Table 2. Band gap of some solids
Material	Eg (eV)
Ge0.914Sn0.086	0.59
K₂Ag₂SnS₄	2.66